What is the band gap of Mn3B4? It has none, as it is a metal. NaMnPO4 is an insulator whose band gap is around 5.18 eV.